With a band gap of around 3.62 eV, RbPb₂Cl₂Br₃ is a wide-gap material. CuAlBrCl₃ has a 4.39 eV band gap.